Some typical values of the band gap are 0 eV for Cr₅Si₃ and 0 eV for ZrSiS.